Strontium magnesium tungstate (Sr2MgWO6)'s gap is 3.6 eV. Cesium magnesium iodide (CsMgI3) exhibits a gap of around 4.8 eV.